RbZn4As3's energy gap is approximately 0.58 eV.

BaCo2As2 is a metallic conductor, and has no energy gap.

SbAs is a metal, with no energy gap.

For IrAs2, the energy gap is around 1.0 eV.

How wide is the energy gap in AsP? It's approximately 0.23 eV.

The energy gap of InAs is approximately 0.36 eV.

Ga2.25As0.75Se2.25 (Eg = 1.7 eV) is a semiconductor.

Ga0.832In0.168As0.134Sb0.866 has an energy gap of about 0.56 eV.

Consider RhAs2, which has an energy gap of 1.15 eV.

As0.19P0.81 possesses an energy gap of about 0.2 eV.